Some typical values of the band gap are 2.43 eV for copper thiogallate, 2.3 eV for copper tungstate (CuWO4), 1.01 eV for Cu1.95Zn1.1Sn0.96Se4, 0.52 eV for CuAuSe4, 1.9 eV for La5Ti2CuS5O7, 2.43 eV for Sr2GaO3CuS, 2.7 eV for copper(II) tetracyanonickelate (CuNi(CN)4), 1.7 eV for Eu2CuO4, 1.78 eV for Cu3YS3 and 2.04 eV for Cu1.97Zn0.98Ge0.09Si0.93Se4.